Band gap
- MnPSe3: 2.27 eV
- P (black): 0.3 eV
- CdSiP2: 2.2 eV
- Sn3PO4F3: 4.31 eV
- Ag6PS5Cl: 2.01 eV
- Cd3As1.32P0.68: 0.23 eV